| Crystal | E_g (eV) |
|---|---|
| CsNiI3 | 1.47 |
| FeNiSb6 | 0.16 |
| U3Ni3Sn4 | 0 |
| nickel monoaluminide | 0 |
| NiMoO4 (C2/m) | 2.2 |
| CsNi2Se2 | 0 |
| Y2Ni7 | 0 |
| nickel orthophosphate | 4.74 |
| nickel aluminate (NiAl2O4) | 3.34 |
| U3Ni3Sb4 | 0.27 |